## KTaO3 (Pm-3m, 300 K)
Experimental results
thermal conductivity: 13.1 W/(m K)

## Pb0.5Sn0.5Te0.9Se0.1 (Fm-3m, subtracted, 295 K)
Experimental results
thermal conductivity: 0.6 W/(m K)